The band gap in ErV2BiO8 amounts to about 2.63 eV.

Thulium orthovanadate (TmVO4) has a band gap of 3.7 eV.

Pb5(VO4)3Cl is a semiconductor. Its band gap is 2.99 eV.

BaV2SeO8 has a band gap of around 2.13 eV.